The band gap is 2.95 eV for Pb₃Nb₄O₁₃, 4.4 eV for yttrium niobate, 2.3 eV for Nb₂Sn₂O₇, 0 eV for CoNb₃S₆, 0 eV for niobium diboride and 4.9 eV for ytterbium orthoniobate.